Nb₂PdSe₅
Band gap: 0 eV

iron(III) niobate
Band gap: 2.05 eV

copper(II) niobate (CuNb₂O₆)
Band gap: 1.9 eV

dysprosium niobate (DyNbO₄)
Band gap: 4.93 eV